The band gap in LuRhO3 amounts to around 2.2 eV.

For LuSi, the band gap is zero.

LuC2 is a metal (E_g = 0 eV).

Lu2C3 is metallic, so its band gap is 0 eV.

LuPd2Sn is a metal, with no band gap.

What is the band gap of LuRuB2? It has none, as it is a metal.